KPb2C2O6F
Band gap: 3.9 eV

C14H8S2
Band gap: 3.25 eV

C26H16
Band gap: 1.4 eV

Lu2C3
Band gap: 0 eV